CsBi4Te6 ($E_g$ = 0.1 eV) is a narrow-gap material.

The bandgap in Bi(SbTe2)3 amounts to 0.17 eV.